The band gap in Tl6SeI4 amounts to 1.86 eV.

Sr0.25Pb1.75GeSe4 has a 1.45 eV band gap.